Band-gap energy
- TmTe: 0.3 eV
- AgInTe2: 0.96 eV
- Ca2CdTeO6: 3.9 eV
- SmTe: 0.63 eV
- Cd0.95Be0.05Te: 1.64 eV
- TaTe2: 0 eV
- IrTe2: 0 eV
- Cd0.9766Zn0.0234Te: 1.51 eV
- SeTh: 0 eV
- K3Cu3Th2S7: 2.49 eV